CeIrAl4Si2 is metallic, so its band gap is 0 eV. For CeMg2, the band gap is zero.